Table 6. Band gap of some solids
Material	E_g (eV)
CdIn2Se4 (α)	1.51
Li2CdSiS4	3.76
Cd0.277Hg0.723Te	0.2
CeSi	0
CeZn3P3	0.37
Ce4Sb3	0